AsHfOs is a metal, with no bandgap. What is the bandgap of Os? It has none, as it is a metal. HfOsP is a metal, with no bandgap. Os2Nb is metallic, so its bandgap is 0 eV.